Bandgap
- Gd1.05Sc0.95Se3: 1.2 eV
- Sr1.31Pb0.69GeSe4: 1.65 eV